Fe2SiSe4
Energy gap: 0.66 eV

iron disilicide
Energy gap: 0.85 eV

TlFeTe2
Energy gap: 0.42 eV

PrFeO3
Energy gap: 1.99 eV

Bi6Fe2Ti3O18
Energy gap: 2.5 eV

BaFe2Se3
Energy gap: 0.25 eV